Mn3Ga is a metal, with no band gap. The band gap of Sr2Ti0.6Mn0.4O4 (1.8 eV) is narrower than that of BaMnSnS4 (1.9 eV). For Zn0.88Mn0.12Te, $E_g$ = 2.32 eV. For Co2MnSi, the band gap is zero. MnO2 (β) is a narrow-gap material with a band gap of around 0.26 eV. Consider manganese orthotellurate (Mn3TeO6), which has a band gap of 2.6 eV. For CaMnBi2, the band gap is zero. For Mn4Ta2O9, $E_g$ = 3.5 eV. Consider Mn15Si26, which has a band gap of around 0.7 eV.